| Crystal | Band gap (eV) |
|---|---|
| PuPd₃ | 0 |
| Pd₂HfAl | 0 |
| PdSn₂ | 0 |
| TaPdTe₅ | 0 |
| LaPd₂As₂ | 0 |
| La₃Pd₅Si | 0 |